Na₂Ca₂(CO₃)₃ possesses an energy gap of about 6.05 eV.

Another example is CF0.5, with an energy gap of 2.2 eV.

Y₂FeC₄ is a metal ($E_g$ = 0 eV).

Chromium aluminium carbide (Cr₂AlC) is a metal ($E_g$ = 0 eV).